Sn2SbS1.5Se0.5I3 ($E_g$ = 1.55 eV) is a semiconductor.

For AgBiI₄, $E_g$ = 1.72 eV.

PbSbO₂I ($E_g$ = 2.48 eV) is a semiconductor.

C₂H₈CdI₂N₄S₂ is a wide-gap material. Its band gap is 3.83 eV.

Take the band gap of I to be 1.3 eV.

The valence and conduction bands of Cs₂TiBr₂I₄ are separated by approximately 1.04 eV.